| Crystal | Band gap (eV) |
|---|---|
| Cu₂Ga₄Te₇ | 1.04 |
| Ga2Se0.3Te2.7 | 1.15 |
| Bi1.1Sb0.9Te2S | 0.36 |
| SmTe | 0.63 |